For MgY₂S₄, $E_g$ = 2.38 eV. Ru₂YZn₂₀ has a bandgap of 0 eV. It is a metal.